composition	value (experimental) [GPa]
ReB2 (P63/mmc, 295 K): Young's modulus E33 = 1/S33 along [0001], in the small-strain limit: the uniaxial tensile stress along c per unit tensile strain of c, with the basal plane free to relax	943.6
YVO4 (I41/amd): Zero-pressure bulk modulus of scheelite-type YVO4 (I41/a), uncertain by 9 GPa, against 130(3) GPa for the zircon type (I41/amd)	138
SiO2 (P3121, 873 K): Shear modulus (Hill average) of quartz after heating changes it from trigonal alpha (P3121/P3221) to hexagonal beta (P6222/P6422), at 600 °C. An absolute value, not a difference; down from 44.86 GPa in the same crystal as alpha-quartz at 19 °C	41.64
FePd3 (Pm-3m, polycrystal, 300 K): Upper end of the pressure interval, 8.9 to 12.3 GPa, over which the ordered Fe magnetic moment (seen as the 57Fe hyperfine field) collapses on compression at 300 K	12.3
In2Ge2O7 (C2/m, powder): Pressure at which thortveitite-type In2Ge2O7 (C2/m) undergoes a structural phase transition on compression, assigned to C2/m to P21/c, as seen by Raman spectroscopy up to 10 GPa; reported as reversible	4.2
AlAs (F-43m): Equilibrium pressure of the first-order zinc-blende to NiAs-type transition of AlAs, from a reversible transformation with large hysteresis, ±5 GPa	7
TePd (P63/mmc, powder, 295 K): Pressure at which the room-temperature transition from hexagonal NiAs-type PdTe (P6_3/mmc) to a monoclinic P2_1/c phase is first seen on compression (the two phases coexist there; monoclinic at 19.7 GPa; reversible on release)	13.3
EuO (Fm-3m, powder, NaCl (B1) to isostructural B1'): isostructural volume collapse of about 0.5% (B1 to B1')	35
HfO2 (P21/c, powder): Approximate pressure of the transition from monoclinic (baddeleyite) HfO2 to the first orthorhombic phase on compression at room temperature	10
NaHO (Cmcm, powder): Pressure above which the denser, non-layered phase V of sodium hydroxide (Pbcm) is stable in place of the layered low-pressure form (Cmcm at ambient pressure)	0.8
NiS2 (Pa-3, pyrite): insulator to antiferromagnetic metal transition (approximate)	2.5
Fe2TiO4 (I41/amd, powder, tetragonal spinel to CaTi2O4-type post-spinel, 300 K): onset of tetragonal I41/amd to orthorhombic Cmcm	16
HfV2O7 (Pa-3, powder): Applied pressure (compression, not biaxial strain) at which the ambient cubic phase undergoes its first structural phase transition	3.7
MnSi (P213, 0 K): suppression of helimagnetic order, transition temperature towards zero	1.4
Cr3C2 (Pnma, powder, 295 K): Zero-pressure bulk modulus K0 = -V dP/dV, from a third-order Birch-Murnaghan fit (K0' = 3.25) to the cell volume, which falls with pressure up to 44.5 GPa at room temperature; uncertainty 18 GPa	292
Ta2PdS6 (C2/m): Applied pressure at which Ta2PdS6 is first metallic at all measured temperatures (diamond-anvil compression in a solid medium, not uniaxial stress along b). Its semiconducting resistance is gradually suppressed from 1.4 to 18.6 GPa; the authors attribute the metallization to an isosymmetric structural transition	21.5
CaS (Fm-3m): Pressure at which CaS transforms on static compression from the rock-salt (B1) phase to the CsCl-type (B2) phase; first order, reversible with small hysteresis	40
TiOCl (P21/m, spin-Peierls phase to high-pressure incommensurate phase, 6 K): first-order structural transition on increasing pressure	13.1
ZnF2 (P42/mnm, powder, HP-PdF2-type to HP1-AgF2-type, 300 K): HP-PdF2-type (Pa-3) to HP1-AgF2-type (Pca2_1), on compression	30
GeTe (R3m, powder): Zero-pressure bulk modulus, -V dP/dV, of rhombohedral GeTe from its volume under pressure below the 4.2 GPa transition (Birch-Murnaghan fit with B' fixed at 4; uncertainty 3 GPa)	35
GeO2 (P42/mnm): Pressure at which rutile GeO2 transforms on compression to the CaCl2-type (Pnnm) phase, taken where the B1g Raman mode stops softening linearly	27
K2Fe4Se5 (I4/m, Fe-vacancy-ordered tetragonal, 300 K): vacancy order-disorder transition, I4/m to I4/mmm	12
AlF3 (R-3c, powder, 295 K): Zero-pressure bulk modulus (±3.4 GPa) of α-AlF3 from its volume under compression below about 12 GPa, by the authors' preferred error-weighted first-order finite-strain (F-f) fit with K' = 0.73 ± 0.71	53.055
NaYbSe2 (R-3m, powder, R-3m to P-3m1): structural transition from R-3m (phase I) to P-3m1 (phase II), irreversible	11